Li2SnTeO6
Band-gap energy: 4.0 eV

K2SnAs2S6
Band-gap energy: 1.89 eV

ZnCu1.6Ag0.4SnSe4
Band-gap energy: 0.95 eV

SnI2(O3F)2
Band-gap energy: 4.08 eV